PbFe0.5Nb0.5O3
Band-gap energy: 2.67 eV

iron(II) pyroborate (Fe2B2O5)
Band-gap energy: 3.6 eV

ZnFe4CoO8
Band-gap energy: 1.31 eV

Ho(FeGe)2
Band-gap energy: 0 eV